Bandgap
- Cd0.9432Zn0.0568Te: 1.55 eV
- Zn0.11Cd0.89Se: 1.82 eV